The band gap of ScNiSb is approximately 0.38 eV.

The band gap of Sr₂InSbO₆ is 4.2 eV.

GaAs0.25Sb0.75 exhibits a band gap of 0.68 eV.

The band gap of DyMo₆S₈ is 0 eV, as it is metallic.